Cesium nonachlorodibismuthate (Cs3Bi2Cl9) is characterized by an energy gap of 3.28 eV.

Bi2Fe4O9 possesses an energy gap of 2.1 eV.